Reported measurements

According to lab measurements, PbS (Fm-3m, 295 K) has a hole mobility of 600 cm²/(V s).
According to lab measurements, ScAuSn (F-43m, polycrystal, 2.6e+20 carriers per cm³, Hall, 295 K) has a hole mobility of 31 cm²/(V s).
According to lab measurements, Cu2.95P (P63cm, film, 3.8e+21 carriers per cm³, Hall, 295 K) has a hole mobility of 28.8 cm²/(V s).
According to lab measurements, Cu2S (P21/c, polycrystal, 8e+18 carriers per cm³, Hall, 300 K) has a hole mobility of 21.46 cm²/(V s).
In the laboratory, CuSbSe2 (Pnma, film, Hall, 295 K) shows a hole mobility of 20.17 cm²/(V s).
In the laboratory, InTe (I4/mcm, 7.5e+19 carriers per cm³, in the basal plane, Hall, 300 K) shows a hole mobility of 35 cm²/(V s).
In the laboratory, SnS0.2Se0.8 (Pnma, 2.1e+17 carriers per cm³, Hall, 295 K) shows a hole mobility of 0.645 cm²/(V s).
In the laboratory, SnTe (Fm-3m, polycrystal, 4.1e+20 carriers per cm³, Hall, 295 K) shows a hole mobility of 116 cm²/(V s).
According to lab measurements, Cu3SbSe4 (I-42m, polycrystal, 97.8% dense, 5.2e+18 carriers per cm³, Hall, 295 K) has a hole mobility of 49.9 cm²/(V s).
In the laboratory, Zn(CrSe2)2 (Fd-3m, polycrystal, Hall, 295 K) shows a hole mobility of 2 cm²/(V s).
According to lab measurements, SnS0.1Se0.9 (Pnma, 98% dense, 2.6e+18 carriers per cm³, Hall, 295 K) has a hole mobility of 65 cm²/(V s).
According to lab measurements, GaSb (F-43m, 4.7e+16 carriers per cm³, Hall, 295 K) has a hole mobility of 620 cm²/(V s).
In the laboratory, Ge0.95Se (P63mc, 5e+21 carriers per cm³, in the basal plane, Hall, 295 K) shows a hole mobility of 12.2 cm²/(V s).
In the laboratory, Cu3AsS4 (Pmn21, 1e+17 carriers per cm³, 295 K) shows a hole mobility of 9 cm²/(V s).
According to lab measurements, Sb2Se3 (Pnma, 300 K) has a hole mobility of 45 cm²/(V s).
According to lab measurements, Mg3Sb2 (P-3m1, 2.2e+17 carriers per cm³, in the basal plane, Hall, 295 K) has a hole mobility of 11.25 cm²/(V s).
According to lab measurements, SnTe (Fm-3m, 3e+20 carriers per cm³, Hall, 295 K) has a hole mobility of 350 cm²/(V s).
In the laboratory, EuCd2P2 (P-3m1, 4.8e+17 carriers per cm³, Hall, 300 K) shows a hole mobility of 56 cm²/(V s).
In the laboratory, GaSb (F-43m, 300 K) shows a hole mobility of 1000 cm²/(V s).
According to lab measurements, Eu(ZnSb)2 (P-3m1, polycrystal, 2.8e+19 carriers per cm³, Hall, 300 K) has a hole mobility of 257 cm²/(V s).
According to lab measurements, CaAgBi (P63mc, in the basal plane, Hall, 300 K) has a hole mobility of 83 cm²/(V s).
According to lab measurements, Bi0.2Sb1.8Te3 (R-3m, 4.8e+19 carriers per cm³, Hall, 295 K) has a hole mobility of 260.4 cm²/(V s).
According to lab measurements, Sr(ZnSb)2 (P-3m1, polycrystal, 1.5e+19 carriers per cm³, Hall, 300 K) has a hole mobility of 95 cm²/(V s).
In the laboratory, Cu2SnS3 (Cc, film, 8e+17 carriers per cm³, Hall, 295 K) shows a hole mobility of 8.2 cm²/(V s).
In the laboratory, CaCuP (P63/mmc, polycrystal, 1.6e+20 carriers per cm³, Hall, 298 K) shows a hole mobility of 101 cm²/(V s).
In the laboratory, SnSe (Pnma, 295 K) shows a hole mobility of 110 cm²/(V s).
According to lab measurements, Pb0.9Sn0.1Se0.9Te0.1 (Fm-3m, 1.7e+18 carriers per cm³, Hall, 295 K) has a hole mobility of 464.3 cm²/(V s).
According to lab measurements, Cu0.88Ag0.1InTe2 (I-42d, 1.7e+19 carriers per cm³, Hall, 295 K) has a hole mobility of 50 cm²/(V s).
According to lab measurements, Sb1.95In0.05Te3 (R-3m, 5.1e+19 carriers per cm³, Hall, 300 K) has a hole mobility of 239 cm²/(V s).
According to lab measurements, GaP (F-43m, Hall, 295 K) has a hole mobility of 135 cm²/(V s).
In the laboratory, CrSi2 (P6222, polycrystal, 94% dense, 7.2e+20 carriers per cm³, Hall, 300 K) shows a hole mobility of 9.6 cm²/(V s).
According to lab measurements, Cu2GeSe3 (Imm2, polycrystal, 7.9e+17 carriers per cm³, Hall, 295 K) has a hole mobility of 27.64 cm²/(V s).